The energy gap is 0.7 eV for GeTe, 1.0 eV for MoTe2, 4.4 eV for Ba3Zn6(TeO6)(Si2O7)2, 1.73 eV for Cs2TeBr4I2, 0.9 eV for CuTlTe2, 4.3 eV for La2TeO6, 2.26 eV for K2Cd3Te4, 0.6 eV for Cr2Ge2Te6, 0.48 eV for NdTe2 and 2.7 eV for Hg3Te2Br2.